For NdGa₂, the forbidden gap is zero. Nd₂O₃ (Eg = 4.6 eV) is a wide-gap material. Another example is NdSF, with a forbidden gap of 2.6 eV. NdInO₃ is a wide-gap material whose forbidden gap is 4.13 eV.